| Material | E_g (eV) |
|---|---|
| Ca2Sb2O7 | 4.02 |
| In2O3(ZnO)3 | 2.6 |
| Ba2In2O5 | 2.94 |
| CaGdAlO4 | 4.5 |
| Gd2TiZnO6 | 3.8 |
| BaIn2O4 | 2.8 |
| LuFe2O4 | 0.5 |
| AgNbO3 | 2.8 |
| Li2CuMo2O8 | 1.54 |
| Sr2SnO4 | 4.6 |